Gd3Al5O12 is an insulator. Its bandgap is approximately 5.87 eV. The valence and conduction bands of CsIO3 are separated by 4.2 eV. Consider NaFe(WO4)2, which has a bandgap of 2.3 eV. How wide is the bandgap in NiOOH? It's approximately 1.75 eV.